formula & method & value [Fe atoms per octahedral site] \\
\hline
Co3S4 (Fd-3m): Fraction of the octahedral (6-fold) cation sites held by Fe in Co2.94Fe0.06S4, as suggested by Mössbauer area ratios. Fe there is assigned as low-spin Fe2+. A random distribution would give 0.02, so Fe disfavours this site relative to the tetrahedral one & experiment & 0.014 \\